As₂Se₃ exhibits a bandgap of about 2.1 eV. The bandgap in Eu₄O₄Se₃ amounts to around 1.26 eV.